RhAsSb (E_g = 0.4 eV) is a narrow-gap material. In3As2P has a 0.7 eV bandgap.